Values from experiment

compound	unit cell (experimental)
NaErS2 (R-3m, 293 K)	a = 3.933 Å, c = 19.8 Å, 22.11 Å³ per atom
CeMnSi2 (Cmcm, powder)	a = 4.123 Å, c = 4.035 Å